Laboratory data

CuPt (R-3m): Order-disorder temperature of equiatomic CuPt: on heating, the L1_1 order (alternating Cu and Pt (111) layers, rhombohedral) gives way abruptly to the disordered fcc solid solution by measurement -> value 815 degC
TiPt (Pmma, polycrystal): Austenite start temperature (orthorhombic B19 to cubic B2, on heating) of Pt-rich TiPt with 51 at.% Pt (1 at.% excess Pt; kind of point defect not identified), against 1040 to 1045 degC listed for stoichiometric TiPt from the same study by measurement -> value 1050 degC
Sn (Fd-3m): Temperature up to which diamond-cubic grey tin alloyed with 0.6 wt% Si (nominally about 2.5 at%) stays stable on heating before turning into white tin. Si raises it above that of pure grey tin. It is a limit seen on heating, not an equilibrium transition temperature or an enthalpy by measurement -> value 90 degC
LiTaO3 (R3c, powder): Approximate ferroelectric-to-paraelectric transition temperature of Li0.85Mn0.075TaO3 (Mn on 7.5% of Li sites, with Li vacancies), from Raman spectra on heating; undoped LiTaO3 gave 650 degC by the same method by measurement -> value 580 degC
LaNbO4 (C2/c, polycrystal): Temperature of the ferroelastic transition from monoclinic fergusonite (below) to tetragonal scheelite (above) in LaNbO4 with 25% of Nb replaced by Sb; about 500 °C without Sb by measurement -> value 125 degC
VO2 (P42/mnm, film): Monoclinic-to-rutile (insulator-to-metal) transition temperature on heating of VO2 with 3 at% La replacing V (undoped film: 79.9 degC) by measurement -> value 76.2 degC
BaTiO3 (P4mm, polycrystal, 97% dense): Ferroelectric Curie temperature (tetragonal to cubic) with 45% of Ba replaced by Sr, down from 125 degC in undoped BaTiO3 by measurement -> value -20 degC
ZnCu2SnSe4 (I-4, film): Critical temperature of the Cu-Zn order-disorder transition in kesterite Cu2ZnSnSe4 (Cu and Zn ordered below it and random above it; not a Cu-Sn disordering), uncertainty 20 degC by measurement -> value 200 degC
CuPt (R-3m): Order-disorder temperature of stoichiometric CuPt, below which the disordered fcc solid solution orders by nucleation and growth to the L1_1 structure (alternating Cu and Pt (111) layers) by measurement -> value 815 degC
TiPt (Pmma): Austenite start temperature (orthorhombic B19 to cubic B2, on heating) of TiPt with 10% of the Pt replaced by Co (Ti50Pt45Co5), down from 1000 degC in undoped TiPt by measurement -> value 959 degC
VO2 (P42/mnm, film): Monoclinic-to-rutile (insulator-to-metal) transition temperature on heating of VO2 with 2 at% La replacing V (undoped film: 79.9 degC) by measurement -> value 79.6 degC
FeSi (Pm-3m, film, (111) face): Approximate annealing temperature at which metastable CsCl-type FeSi films on Si(111) thicker than 15 A transform to bulk-stable epsilon-FeSi; thinner films do not undergo this transition by measurement -> value 300 degC
Co (Fm-3m, polycrystal): Curie temperature of face-centred cubic cobalt: ferromagnetic order (parallel spins) below it, paramagnetic above; from extrapolating the measured spontaneous magnetization to zero by measurement -> value 1121 degC
ZrO2 (P21/c, powder): Temperature at which monoclinic ZrO2 with 10% of its Zr replaced by Ce starts to turn tetragonal on heating (austenite start of the martensitic transition, approximate) by measurement -> value 380 degC
TiCdO3 (Pna21): Approximate temperature at which ilmenite (R-3) CdTiO3 transforms irreversibly and reconstructively to the orthorhombic perovskite (Pnma) phase on heating at ambient pressure by measurement -> value 900 degC
ZrO2 (P21/c): Temperature at which ZrO2 with 6% of its Zr replaced by Ce starts to return from tetragonal to monoclinic on cooling (martensite start, approximate) by measurement -> value 728 degC
MnGaGe (P4/nmm): Curie temperature of MnGaGe, below which it is ferromagnetic with the easy axis along c by measurement -> value 185 degC
TiC (Fm-3m, polycrystal): Critical (consolute) temperature of the miscibility gap in rock-salt Ti1-xHfxC: above it TiC and HfC mix at all x, below it the solid solution unmixes into Ti-rich and Hf-rich carbides by measurement -> value 1780 degC
VO2 (P42/mnm, film): Temperature of the transition between the low-temperature monoclinic insulator and the rutile metal in VO2 doped with 10% Co, lowered from about 67 degC in undoped VO2 by measurement -> value 44 degC
Al (Fm-3m): Melting temperature of aluminium under 2008 bar of argon pressure, up from 659.6 degC at 1 bar in the same apparatus (thermocouple reading, error 0.5 degC, before a pressure correction of about 0.9 degC) by measurement -> value 672.5 degC
SnTe (Fm-3m, powder): Ordering temperature of the polar rhombohedral (R3m) distortion, above which the crystal is cubic rock salt, when half of the Sn in SnTe is replaced by Ge (uncertainty 10 degC); raised from about 100 K in pure SnTe by measurement -> value 130 degC
La (Fm-3m): Transition temperature of lanthanum between the bcc phase, stable above, and the fcc phase, stable below, at ambient pressure by measurement -> value 865 degC
TiH2 (Fm-3m): Temperature of the transition from low-temperature tetragonal (bct) to high-temperature cubic (fcc) TiH2 at a pressure of 8.7 GPa; it rises under pressure from around room temperature at ambient pressure by measurement -> value 200 degC
TiPd (Pmma): Martensite start temperature (cubic B2 to orthorhombic B19, on cooling) of TiPd with 6.47 at.% Hf in place of Ti (Ti43.53Pd50Hf6.47), down from 505 degC at 0.18 at.% Hf by measurement -> value 355 degC
TiPt (Pmma, polycrystal): Martensite start temperature (cubic B2 to orthorhombic B19, on cooling) of Ti-rich TiPt with 47 at.% Pt (3 at.% excess Ti; kind of point defect not identified), lower than the 1020 degC listed for stoichiometric TiPt from the same studies by measurement -> value 995 degC
KBr (Fm-3m): Consolute (critical demixing) temperature of rock-salt K(1-x)Na(x)Br solid solutions: the top of the miscibility gap, found at x = 0.65. Above it KBr and NaBr mix in all proportions; below it they separate into K-rich and Na-rich rock-salt phases (positive mixing enthalpy) by measurement -> value 395 degC
Ti3Al (P63/mmc, polycrystal): Temperature at which Al-rich D019-ordered Ti3Al, coexisting with TiAl, transforms to disordered hcp alpha: Nb-free reference alloy Ti-42.9Al (at%) by measurement -> value 1137 degC
ZrO2 (P21/c): Temperature at which monoclinic ZrO2 with 6% of its Zr replaced by Ce finishes turning tetragonal on heating (austenite finish of the martensitic transition, approximate) by measurement -> value 868 degC
W2C (P-31m, polycrystal): Approximate carbon-vacancy ordering temperature of W2C: on cooling, the disordered hexagonal L'3 (P63/mmc) form orders to the epsilon-Fe2N type (P-31m) form, rather than to the Pbcn or P-3m1 orderings by measurement -> value 1850 degC
CoAs (Pnma, powder): Approximate temperature above which room-temperature MnP-type CoAs (Pnma) transforms to its high-temperature form (NiAs-type, P63/mmc) at ambient pressure by measurement -> value 950 degC
BaTiO3 (P4mm, polycrystal): Ferroelectric Curie temperature (tetragonal to cubic) of BaTi1-xZrxO3 with x = 0.009 of the Ti replaced by Zr by measurement -> value 130.8 degC
TiPt (Pmma): Austenite finish temperature (orthorhombic B19 to cubic B2, on heating) of TiPt with 10% of the Pt replaced by Co (Ti50Pt45Co5), down from 1057 degC in undoped TiPt by measurement -> value 1003 degC